The conduction band of CdGa2S2Se2 lies 2.67 eV above its valence band. CdGa2Se4's band gap is about 2.43 eV. Zn5CdSe6 is known to have a band gap of 2.43 eV. Cd(LuS2)2 is a semiconductor with a band gap of around 2.5 eV. What is the band gap of CsCdTmTe3? It is approximately 2.01 eV. The accepted value for the band gap of Hg0.8Cd0.2Te is about 0.17 eV.